Cu2.03Zn1.04Ge0.66Si0.31Se4
Band gap: 1.47 eV

CuRh2Se4
Band gap: 0 eV

CuIr2S4
Band gap: 0.15 eV

CuSm3GeS7
Band gap: 2.29 eV

BiCuOS0.5Se0.5
Band gap: 0.89 eV

Cu1.95Zn1.1Sn0.96Se4
Band gap: 1.01 eV